The band gap of CuNbO3 (monoclinic) is 2.0 eV. Ca2Nb2O7 is a wide-gap material whose band gap is 4.3 eV. How wide is the band gap in Nb3O7F? It's 3.39 eV. Bi2GaNbO7 is a semiconductor. Its band gap is approximately 2.75 eV. CsNbWO6 possesses a band gap of 3.5 eV. Nb3Be is metallic, so its band gap is 0 eV.